Pb5S2I6 (Eg = 1.8 eV) is a semiconductor. Eg(NaAu(IO3)4) = 2.6 eV.